Table 9. Forbidden gap of some solids
Material	Eg (eV)
Ag2SnTe3	0.08
SnWO4 (α)	1.7
K2Au2SnS4	2.78
Cu2ZnSn0.3Ge0.7S4	1.98
Li2SnS3	2.38
LiSn	0